For LaCd₃P₃, the band gap is 0.73 eV. The band gap in CsCdInTe₃ amounts to approximately 1.78 eV.